How wide is the band gap in LuVO4? It's 3.8 eV. The valence and conduction bands of LiVO3 are separated by 3.1 eV. It takes about 1.7 eV to lift an electron across the band gap of YVO3. V2O3 is known to have a band gap of 0.6 eV. For MoVC, the band gap is zero. Cu3O4V is a semiconductor with a band gap of around 1.17 eV.